Cu2ZnSnS0.92Se3.08 exhibits an energy gap of approximately 1.19 eV.

Ga2GeSnSe6 is a semiconductor whose energy gap is 1.98 eV.